composition	unit cell (measured)
C11H8N4 (P21/m, 293 K)	10.39 Å³ per atom
Ba6Na2Nb2P2O17 (P-3m1)	a = 5.818 Å, c = 14.533 Å, 14.69 Å³ per atom
RbAgSe4 (P212121)	a = 5.809 Å, b = 8.927 Å, c = 13.435 Å, 29.03 Å³ per atom
ZrCo (Pm-3m)	a = 3.194 Å, 16.29 Å³ per atom
OsB (P-6m2)	a = 2.876 Å, c = 2.871 Å
H11PtC6N3Cl2O (P21/c, 120 K)	10.84 Å³ per atom
Na2Ca2C3O9 (Amm2, 293 K)	a = 4.972 Å, b = 11.068 Å, c = 7.127 Å, 12.26 Å³ per atom
YVO3 (Pnma, powder, orthorhombic distorted perovskite (GdFeO3 type), Pbnm setting, 295 K)	a = 5.278 Å, b = 5.606 Å, c = 7.574 Å
C8H7IO2Ru (P-1, 298 K)	13.41 Å³ per atom
K2MgH12S2O14 (P21/c)	10.65 Å³ per atom
K2VCuSe4 (Fddd, 293 K)	a = 5.631 Å, b = 13.264 Å, c = 23.468 Å, 27.39 Å³ per atom
CsNa2Fe3P4ClO14 (C2/c, 273 K)	13.21 Å³ per atom
Cu2PHO5 (Pnnm, 200 K)	a = 8.051 Å, b = 8.377 Å, c = 5.88 Å, 11.02 Å³ per atom
AuSe (C2/m)	23.11 Å³ per atom
TbGePt (Pnma)	a = 6.978 Å, b = 4.325 Å, c = 7.546 Å, 18.98 Å³ per atom
SrBiIO2 (Cmcm)	a = 5.872 Å, b = 13.534 Å, c = 5.736 Å, 22.80 Å³ per atom